Table 4. Bandgap of some solids
Material	Eg (eV)
TaGe1.5Si0.5	0
CaSiN2 (orthorhombic)	4.16
CeIrAl4Si2	0
platinum monosilicide	0